The band gap of PrSF is approximately 2.6 eV. PrMo₆S₈ is metallic, so its band gap is 0 eV. Polonium is a metal, with no band gap. BiPd is metallic, so its band gap is 0 eV. The band gap of La₃Pd₄Si₄ is 0 eV, as it is metallic. Ce₂PdIn₈ has a band gap of 0 eV. It is a metal. UPd₂Ga has no band gap: it is a metal. TmSbPd possesses a band gap of 0.09 eV. The accepted value for the band gap of cesium hexabromopalladate is approximately 1.6 eV. What is the band gap of PdSc? It has none, as it is a metal.